BiCoO₃ is a semiconductor with a band gap of 1.7 eV. It takes about 0.2 eV to lift an electron across the band gap of GeSbBiTe₄.